Laboratory data

| compound | band gap [eV], lab-measured |
|---|---|
| BiOCl (P4/nmm, powder, tetragonal matlockite, UV-vis diffuse reflectance) | 3.36 |
| CdSiAs2 (I-42d) | 1.6 |